Energy gap
- Nb3Tl: 0 eV
- Nb5Ga3: 0 eV
- Nb2AsC: 0 eV
- OsNb3: 0 eV
- Nb3O7F: 3.39 eV
- AgNbO3: 2.8 eV